Measured properties

In the laboratory, CsTiAsO5 (Pna21, at 1064 nm) shows a birefringence of 0.07.